Bi2TeSe2
Band gap: 0.25 eV

tellurium (Te)
Band gap: 0.33 eV

Ce2TeO2
Band gap: 2.1 eV

GaTe0.65Se0.35
Band gap: 1.8 eV

TlFeTe2
Band gap: 0.42 eV

dibismuth tritelluride
Band gap: 0.15 eV

Bi2Te1.584S1.416
Band gap: 0.2 eV

Sr2Ni0.6Zn0.4TeO6
Band gap: 3.8 eV

Zn0.88Mn0.12Te
Band gap: 2.32 eV

Ba2ZnTeO6
Band gap: 3.52 eV